Laboratory data

When Nb2O5 (P2/m, polycrystal, 295 K) is measured, the shear modulus is 58.5 GPa. When HgTe (F-43m) is measured, the shear modulus is 14.7 GPa. When Ti (P6/mmm, polycrystal) is measured, the shear modulus is 60 GPa. When ZrCo (Pm-3m, polycrystal, 296 K) is measured, the shear modulus is 49.2 GPa. When Al2O3 (R-3c) is measured, the shear modulus is 163.1 GPa. Researchers measured Al2O3 (R-3c) and found that its shear modulus is 165.3 GPa. When V15Fe (Im-3m) is measured, the shear modulus is 51.7 GPa. When KCoF3 (Pm-3m) is measured, the shear modulus is 36.9 GPa. When Al (Fm-3m, 0 K) is measured, the shear modulus is 29.61 GPa. When Cu3Sn (Pmmn, 293 K) is measured, the shear modulus is 41.69 GPa. When Ca5Al2Sb6 (Pbam, polycrystal, 300 K) is measured, the shear modulus is 24.8 GPa. When TaC0.994 (Fm-3m) is measured, the shear modulus is 216 GPa. Researchers measured ZnP2 (P41212) and found that its shear modulus is 39.3 GPa. When Zn4Si2H4O10 (Imm2, orthorhombic hemimorphite) is measured, the shear modulus is 27 GPa. When Ti2AlC (P63/mmc, 300 K) is measured, the shear modulus is 118.8 GPa.